SnO2 (P42/mnm, 7 K): Hydrostatic pressure coefficient dEg/dp of the fundamental (direct, dipole-forbidden) band gap of rutile SnO2 at 7 K; positive means the gap widens under compression | experimental | value 62 meV/GPa
Al2GaN3 (P63mc, film, 295 K): Linear hydrostatic pressure coefficient dEg/dP of the direct band gap of a wurtzite Al0.6Ga0.4N film on sapphire (60% Al on the cation sites, against 67% in Al2GaN3) at 295 K, as measured, without correction for the stiffer substrate; positive means the gap widens under pressure | experimental | value 37.2 meV/GPa
PbS (Fm-3m, nanostructure): Hydrostatic pressure coefficient of the lowest exciton peak (confined gap) of 6.7 nm rock-salt PbS nanocrystals, linear fit from ambient to about 5 GPa (negative: red shift under compression) | experimental | value -61 meV/GPa